Band-gap energy
- Tl4SiS4: 2.2 eV
- C30H38N2O2S2: 2.52 eV
- CrAg(PS3)2: 1.32 eV
- Cu2ZnSn0.3Ge0.7S4: 1.98 eV
- Tl2Hg3S4: 2.05 eV
- cadmium thiogermanate: 2.52 eV